HgSb4S8 is characterized by an energy gap of approximately 1.68 eV. The energy gap of BiAgOS is about 1.5 eV. Mercury thiogallate is characterized by an energy gap of about 2.84 eV. The energy gap is 1.88 eV in Gd2Ti2S2O5, against 1.66 eV in HfS1.2Se0.8. Consider BaSn2S5, which has an energy gap of around 2.35 eV. Take the energy gap of mercuric sulfate to be 4.13 eV. CsBaAsS4 is a semiconductor. Its energy gap is approximately 2.91 eV. For barium aluminum sulfide (BaAl2S4), the energy gap is 4.1 eV. How wide is the energy gap in Li2SrSnS4? It's 3.1 eV.